Another example is Al0.2Ga0.8Sb, with a gap of 0.94 eV.

The gap in Ba4SiSb2Se11 amounts to 1.43 eV.

$E_g$(Mg3Sb1.5Bi0.5) = 0.28 eV.

The accepted value for the gap of MnSb2Se4 is 0.31 eV.

Bi1.5Sb0.5Te1.7Se1.3's gap is approximately 0.24 eV.

Consider aluminium antimonide, which has a gap of 1.6 eV.